It takes 2.15 eV to lift an electron across the band gap of CsCuTeS3. How wide is the band gap in copper(I) telluride? It's 1.04 eV. For CuGe2Hf, the band gap is zero. It takes 3.1 eV to lift an electron across the band gap of SrCuSF. Going from copper gallium diselenide to ScCuS2, the band gap rises from 1.68 eV to 2.05 eV. Cuprous bromide ($E_g$ = 2.99 eV) is a semiconductor. Take the band gap of Cu6PS5Br to be 2.2 eV. Take the band gap of CsTl0.84Cl3 to be around 2.5 eV. $E_g$(cesium magnesium triiodide) = 4.8 eV.